VRe₃ is a metal ($E_g$ = 0 eV). VNi₂Al is a metallic conductor, and has no band gap. What is the band gap of V₃Au? It has none, as it is a metal. For VSi₂, the band gap is zero. V₂O₃ is a semiconductor whose band gap is around 0.6 eV. ScV₆Sn₆ is a metallic conductor, and has no band gap. UN is a metallic conductor, and has no band gap. UIn₃ is a metallic conductor, and has no band gap. U₃Si₂ has a band gap of 0 eV. It is a metal. UAl₂Si₂ has no band gap: it is a metal.